Ba2InO3F exhibits a bandgap of 4.28 eV.

CsBa2SnS4Cl is known to have a bandgap of 2.6 eV.

BaNb2P2O11 is characterized by a bandgap of 3.55 eV.

BaBrI possesses a bandgap of around 5.58 eV.

The bandgap of BaV2SeO8 is around 2.13 eV.

For BaCu2S2, the bandgap is 2.3 eV.